Measured properties

In the laboratory, MgPdF6 (R-3, powder) shows a unit cell of a = 4.98 Å.